The bandgap is 1.7 eV for Lu2EuSe4, 3.8 eV for Lu3NbO7, 7.0 eV for Lu3Al5O12, 0 eV for LuMo6Se8, 0 eV for LuC2 and 0 eV for Lu2CoGa8.